UCu2Si2 has no bandgap: it is a metal. What is the bandgap of UPt2Sn? It has none, as it is a metal.